Table 2. Band gap of some solids
Material	E_g (eV)
Cs2AgSbBr6	1.64
Cu0.8Ag0.2In5S8	1.34
Ag2ZrF2(SeO3)2	3.12
AgPbSbS3	1.5
AgBr	2.6
Ag3PS4	2.43